Laboratory data

By experiment, one obtains for H3C5Se2N4 (P21/c, 150 K) a unit cell of 12.71 Å³ per atom. Measurements on In2Pd8Se (P4/mmm, powder) yield a unit cell of a = 4.005 Å, c = 10.952 Å.